Some typical values of the band gap are 3.9 eV for tetracesium lead hexabromide, 0 eV for Pb3Y, 2.79 eV for CsPbBr0.6Cl2.4 and 0.19 eV for Tl4PbTe3.